Table 4. Forbidden gap of some solids
Material	Eg (eV)
KCuCe₂S₆	1.8
thallium indium disulfide (TlInS₂)	2.2
Cu₂CdSiS₄	2.45
iridium disulfide (IrS₂)	0.9
AgTlS₂	1.1
La0.92Bi1.08S3	0.98